Measurements on LiGaO2 (Pna21, along b, by spectroscopic ellipsometry) yield an electronic permittivity of 2.93.